The accepted value for the band gap of Pb₂WO₅ (C2/m) is 3.9 eV.

How wide is the band gap in Pb₅Ge₃O₁₁? It's 3.2 eV.